Some typical values of the band-gap energy are 3.27 eV for terbium chromite (TbCrO3), 0 eV for Mo6S8Tb, 1.62 eV for RbTb2CuSe4, 0 eV for Be22Tc, 0 eV for technetium, 0 eV for Mo0.5Tc0.5, 0.7 eV for bismuth telluride chloride (BiTeCl), 2.51 eV for K6CdTe4, 0.15 eV for bismuth(III) telluride and 0.2 eV for Ge(BiTe2)2.